Experiment gives FeMo3S4 (P-1) a unit cell of a = 6.502 Å, b = 6.466 Å, c = 6.481 Å. Experiments find that Rb3Au7 (Cmmm) has a unit cell of a = 5.579 Å, b = 13.267 Å, c = 7.265 Å, 26.89 Å³ per atom. Experiment gives CsSnBr3 (Pm-3m, powder, 300 K) a unit cell of a = 5.804 Å. Experiment gives V3Sb2 (R-3m, powder, 295 K) a unit cell of a = 5.544 Å, c = 20.353 Å. Experiments find that Ti3O5 (C2/c) has a unit cell of a = 10.115 Å, b = 5.074 Å, c = 7.182 Å. Experiments find that NdMoH3C5SO8 (P-1, 120 K) has a unit cell of 12.56 Å³ per atom. Experiments find that Gd2MgGe2 (P4/mbm) has a unit cell of a = 7.29 Å, c = 4.28 Å. Experiments find that LiNiCoF6 (P42/mnm) has a unit cell of a = 4.611 Å, c = 9.071 Å. Experiment gives Th6Mn23 (Fm-3m, powder) a unit cell of a = 12.523 Å. Experiments find that UNb2O7 (Cmcm) has a unit cell of a = 3.801 Å, b = 21.17 Å, c = 6.44 Å, 12.96 Å³ per atom. Experiments find that H8C6NClO2 (P-1, 200 K) has a unit cell of 9.67 Å³ per atom. Experiment gives Cs3Bi2Br4.44I4.56 (P-3m1) a unit cell of a = 8.241 Å, c = 10.113 Å. Experiments find that BN (P63mc, ceramic, wurtzite) has a unit cell of a = 2.549 Å. Experiment gives Ag2CdSiS4 (Pmn21, 294 K) a unit cell of b = 6.782 Å. Experiments find that H7WC3NCl4O2 (P212121, 100 K) has a unit cell of a = 6.361 Å, b = 9.979 Å, c = 16.043 Å, 14.14 Å³ per atom. Experiments find that Ca2AsI (R-3m) has a unit cell of c = 22.29 Å. Experiment gives C4H5ON2ICl (P21/c, 294 K) a unit cell of 13.68 Å³ per atom. Experiments find that Sr2TbIrO6 (P21/c) has a unit cell of 13.48 Å³ per atom. Experiments find that MgH8Cl2O4 (P21/c, 298 K) has a unit cell of 11.24 Å³ per atom. Experiment gives CsSO4 (P21/c) a unit cell of 18.15 Å³ per atom. Experiment gives Zn0.97Fe0.03O (P63mc, doped, wurtzite) a unit cell of a = 3.251 Å, c = 5.209 Å. Experiment gives AlFeO3 (Pna21, powder, orthorhombic Pna2_1) a unit cell of a = 4.984 Å, b = 8.554 Å, c = 9.241 Å. Experiment gives HgC2N2 (I-42d) a unit cell of a = 9.643 Å, c = 8.88 Å, 20.64 Å³ per atom. Experiments find that NpCo2 (Fd-3m, powder) has a unit cell of a = 7.043 Å.